Cu2ZnGeSe4 is a semiconductor whose band gap is 1.63 eV. Consider K2Cu2Sn2Se6, which has a band gap of approximately 1.04 eV. K0.8Fe1.6Se2 is a semiconductor. Its band gap is approximately 0.5 eV. Consider AgAlSe2, which has a band gap of 2.55 eV.